For Tl0.9In0.9Sn0.1Se2, E_g = 1.66 eV. E_g(Tl2SnTe5) = 0.25 eV. How wide is the band gap in Tl2Te3? It's about 0.7 eV. TlMo6O17 is a metal, with no band gap.